Values from experiment

LaGaO3 (R-3c): Approximate fall in the orthorhombic-to-rhombohedral (R-3c) transition temperature per mol% of La replaced by Sr, between 0 and 1 mol% Sr (positive means the transition moves to lower temperature) by measurement -> value 23.3 degC per mol% Sr